Measured properties

By experiment, one obtains for Zn0.834Mg0.166O (P63mc) a unit cell of a = 3.25 Å, c = 5.19 Å. By experiment, one obtains for Cr0.72Ru0.28 (Im-3m, disordered body-centred cubic) a unit cell of a = 2.94 Å. Measurements on Nb0.80Pb0.20 (Im-3m, film) yield a unit cell of a = 3.35 Å. By experiment, one obtains for BiSBr0.749Cl0.251 (Pnma) a unit cell of a = 8.08 Å, b = 4.04 Å, c = 9.85 Å. By experiment, one obtains for C4H7O4N (P21, 100 K) a unit cell of 8.2 Å³ per atom. Measurements on SbPS4 (P-1, 293 K) yield a unit cell of 25.6 Å³ per atom. By experiment, one obtains for Ba0.9Sr0.1SnO3 (Pm-3m) a unit cell of a = 4.12 Å. Measurements on YTe (Fm-3m) yield a unit cell of a = 6.09 Å, 28.3 Å³ per atom. Measurements on Gd3Co0.25Ni1.75 (C2/m) yield a unit cell of a = 13.42 Å, b = 3.74 Å, c = 9.6 Å. By experiment, one obtains for PrInNi2 (Pmma, 295 K) a unit cell of a = 5.21 Å, b = 4.11 Å, c = 7.13 Å. By experiment, one obtains for TlNi2S2 (I4/mmm) a unit cell of a = 3.79 Å, c = 12.77 Å, 18.4 Å³ per atom. Measurements on La3Al11 (Immm) yield a unit cell of a = 4.43 Å. By experiment, one obtains for C3HON3 (P21/c, 100 K) a unit cell of 10.5 Å³ per atom. Measurements on Ce2NCl3 (Ibam, powder) yield a unit cell of a = 6.87 Å, b = 13.59 Å. By experiment, one obtains for Sr2MgMoO6 (P-1, powder) a unit cell of b = 5.57 Å. Measurements on LiScSiO4 (Pnma, olivine, Pbnm setting) yield a unit cell of a = 4.82 Å, b = 10.44 Å, c = 5.97 Å.